Experimental results

Researchers measured Y2SiCO7 (P-1) and found that its unit cell is 11.28 Å³ per atom.

Researchers measured Ba2Zn7F18 (P-1) and found that its unit cell is 12.68 Å³ per atom.